Table 8. Gap of some solids
Material	$E_g$ (eV)
Cu2Sn0.5Si0.5S3	1.4
Ag1.5Cu1.5PS4	2.37
Cu2ZnGeS4 (orthorhombic)	2.1
GaCuO2 (Pna21)	1.47